TaSe2 (P63/mmc, 80 K): Lattice constant c of 2H-TaSe2 at 80 K under 15.5 GPa of hydrostatic pressure (down from 12.579 A at 0.3 GPa and 150 K) | experimental | value 11.362 A
FeSe (P4/nmm, powder, 773 K): Lattice constant c at 773 K of the NiAs-type P63/mmc phase (Fe0.96Se) that forms on heating tetragonal FeSe | experimental | value 5.9627 A
Ca (Fm-3m, 740 K): Cubic lattice constant of calcium after the change from fcc to bcc, measured at 740 K and ambient pressure (the fcc phase in the same work has 5.5884 A at 299 K) | experimental | value 4.48 A
AlF3 (R-3c, powder, 295 K): Hexagonal lattice constant a of R-3c AlF3 compressed to 18.3 GPa, down from 4.9295 Å at ambient pressure | experimental | value 4.379 A
MoP (P-6m2, powder): Lattice constant c under a quasi-hydrostatic pressure of 60.6 GPa at room temperature, still in the WC-type structure (down from 3.2050 A at ambient pressure) | experimental | value 3.0664 A
GaN (P63mc, film): Net increase of the in-plane lattice constant a of wurtzite ScxGa1-xN on going from x = 0 to x = 0.17 (positive means expansion) | experimental | value 0.08 A
CoSi (P213): Nearest-neighbour Co-Si bond length at room temperature with 2% of the Si in CoSi replaced by Ge; absolute length, +/-0.01 A, unchanged from pure CoSi | experimental | value 2.33 A
TiZnO3 (R-3, powder): Shorter of the two (Zn,Mg)-O bond lengths, averaged over Zn and Mg on the shared site, in ilmenite ZnTiO3 with 90% of the Zn replaced by Mg (absolute length; 2.053 A at 20% Mg) | experimental | value 2.036 A
K2PdCl4 (P4/mmm): Pd-halogen bond length, averaged over the shared Cl/Br site, with 56% of the Cl replaced by Br | experimental | value 2.3934 A
YVO4 (I41/amd): Lattice constant c of scheelite-type YVO4 (I41/a) formed from the zircon type (I41/amd) near 7.5 GPa and retained on release of pressure | experimental | value 11.24 A
Bi2TeSe2 (R-3m, powder): lattice constant c (hexagonal axes) of the R-3m phase compressed to 1.8 GPa (29.1356 A at 0.4 GPa) | experimental | value 28.768 A
TiO2 (I41/amd): Lattice constant c of TiO2 in the rutile structure (P42/mnm); anatase has a = 3.785 A and c = 9.514 A | experimental | value 2.959 A
Mn3GaN (Pm-3m, powder, 10 K): Cubic lattice constant in the triangular antiferromagnetic state at 10 K, larger than the 3.888 A of the same sample in the paramagnetic state at 295 K | experimental | value 3.898 A
In2O3 (R-3c, powder): Lattice constant b of Pbcn In2O3 (4 formula units per cell) made from the R-3c phase and recovered to ambient pressure; the R-3c phase has a = 5.4814 A, c = 14.4998 A (6 formula units) | experimental | value 5.4821 A
NiS2 (Pa-3, powder): Co-S nearest-neighbour bond length in pyrite NiS2 with half of the Ni replaced by Co (Ni0.5Co0.5S2), by Co K-edge EXAFS; the Ni-S bond of undoped NiS2 is 2.39 A in the same work | experimental | value 2.3 A
NiO (R-3m, powder): Cubic (rock-salt cell) lattice constant of NiO with 5% of the cations Nb; a contraction of 0.0005 A from 4.1762 A in undoped NiO | experimental | value 4.1757 A
CdO (Fm-3m, powder, 295 K): Second-neighbour Cd-Ca distance in CdO with 10% of the Cd replaced by Ca, at room temperature (the Cd-Cd distance in the same sample is 3.324 A) | experimental | value 3.336 A
GaN (P63mc, film): Length of the axial Sc-N bond (along c) in wurtzite ScxGa1-xN at x = 0.035; the matching Ga-N bond in pure GaN is 1.960 A | experimental | value 2.073 A
Mo (Im-3m): Fe-Mo first-neighbour distance around substitutional Fe in ion-implanted bcc Mo (about 2.5 at.% Fe at peak, as implanted, with about a quarter of the neighbouring sites vacant); the Mo-Mo distance in pure Mo is 2.725 A | experimental | value 2.7 A
GaAs (F-43m, 80 K): Sn-As nearest-neighbour bond length around a substitutional Sn donor on the Ga site in GaAs (5e18 cm-3 Sn, about 80 K): 2.57 +/- 0.02 A, which is 0.12 A longer than the host Ga-As bond of 2.45 A | experimental | value 2.57 A
Ba(NiAs)2 (I4/mmm, 295 K): Ni-(As,P) bond length at 295 K, averaged over the shared As/P site, with P replacing 10.2% of the As in BaNi2As2; shorter than the 2.3601 A of the undoped crystal | experimental | value 2.3508 A
NaAlSi (P4/nmm, powder, 295 K): Al-Si bond length under 0.25 GPa of hydrostatic pressure (compression on all axes, not biaxial strain), the lowest tabulated point of a run in which the bond shortens as pressure rises | experimental | value 2.5983 A
Pd (Fm-3m, 300 K): Cubic lattice constant a of fcc Pd compressed to 48.1 GPa at 300 K (quasi-hydrostatic, KCl medium; uncertainty about 0.002 A) | experimental | value 3.6828 A
NiSi (Pmmn, polycrystal, 295 K): Lattice constant b (the shortest axis) of Pmmn NiSi under 17.7 GPa of quasi-hydrostatic pressure at room temperature, down from 3.021 A at zero pressure | experimental | value 2.8535 A
LaCrO3 (Pnma, powder): Cr-(O,N) bond length to the axial (4-fold) anion site in LaCrO2.72N0.28 at room temperature, averaged over the O and N that share the site at random | experimental | value 1.978 A
TiSi2 (Cmcm, film): Zr-Si bond length to the six nearer Si neighbours of a Zr atom in C49 TiSi2 with 20% of the Ti replaced by Zr (±0.01 Å); shorter than the 2.74 Å measured for this shell in a pure ZrSi2 film | experimental | value 2.68 A
Ga (Cmce, (010) face, 265 K): Spacing between the first and second atomic layers at the bare, unreconstructed, cut-dimer (010) surface of a thick alpha-Ga crystal, by LEED (+/-0.03 A); slightly expanded from the bulk spacing of 1.47 to 1.49 A | experimental | value 1.53 A
TiAl (P4/mmm): Basal edge a of the four-atom face-centred L1_0 cell (sqrt(2) times the primitive a) of gamma-TiAl when 5 at.% Zr replaces Ti in a Ti-44Al-0.2B alloy; it rises from 4.0107 A without Zr | experimental | value 4.0463 A
GaAs (F-43m, film): Fe-As nearest-neighbour bond length around Fe on the Ga site in GaAs with 2.3% of Ga replaced by Fe, after annealing at 350 °C (fitted coordination 3.0); shorter than the host Ga-As bond of 2.45 Å | experimental | value 2.4 A
BaTiO3 (Pm-3m, film): Repeat length along [001] of a (BaTiO3)10/(SrTiO3)10 superlattice film (20 perovskite cells) | experimental | value 79 A
CaMoO4 (I41/a): Lattice constant c of scheelite CaMoO4 under a hydrostatic pressure of 4.19 GPa, down from 11.425 A at ambient pressure | experimental | value 11.193 A
BMo2 (I4/mcm, powder): Decrease of the lattice constant a of Mo2B (5.549 A at ambient pressure) on compression to about 40 GPa at room temperature, under nominally hydrostatic pressure and not biaxial strain; positive means a contraction | experimental | value 0.193 A